Laboratory data

| composition | static permittivity, experimental |
|---|---|
| SmAlO3 (Pnma, by microwave dielectric measurement, on a dense polycrystal) | 20.22 |
| Li2MnO3 (C2/m, powder) | 12.5 |
| LiBr (Fm-3m, 293 K) | 13.23 |
| GdScO3 (P-3m1, along c) | 27 |
| LaOBr (P4/nmm, nanostructure, tetragonal layered, along c, 300 K) | 9 |